La4InSbS9 is known to have a band gap of approximately 2.07 eV.

Tl4SiS4 is a semiconductor whose band gap is about 2.2 eV.

LiBa2GaS4's band gap is 3.54 eV.

The conduction band of PbSb2S4 lies about 1.13 eV above its valence band.

Na2BaSnS4 has a band gap of 3.27 eV.

Take the band gap of Zn4In2S7 to be approximately 2.79 eV.

Take the band gap of Cu2FeSnS4 to be 1.5 eV.

MnS2 is characterized by a band gap of around 2.0 eV.

Consider TlBiS2, which has a band gap of approximately 0.4 eV.

E_g(AgGaS2) = 2.7 eV.